Another example is SrSn0.8Al0.2O3, with a band gap of 4.0 eV. For AgAlSnSe₄, the band gap is approximately 1.85 eV. For Ag₃Sn, the band gap is zero. Another example is Rb₂Hg₃Sn₂S₈, with a band gap of 2.4 eV. How wide is the band gap in Na₂SrSnS₄? It's 3.12 eV. The band gap in Sn0.97Ni0.03O2 amounts to 3.76 eV.